KInSn₂S₆ has a 2.17 eV band gap. How wide is the band gap in Pb0.85Sn0.15Te? It's 0.11 eV. Ni₃Sn₂S₂ is a metal (E_g = 0 eV). Ge0.946Sn0.054 exhibits a band gap of 0.61 eV. The conduction band of Sn1.03Te lies 0.21 eV above its valence band. The band gap of PtSn is 0 eV, as it is metallic. The band gap of Ag₂BaSnS₄ is 1.88 eV. Sn₃Se₅S and K₃AgSn₃Se₈ have band gaps of 1.41 and 1.8 eV, respectively. E_g(Sr₂SnS₅) = 2.38 eV.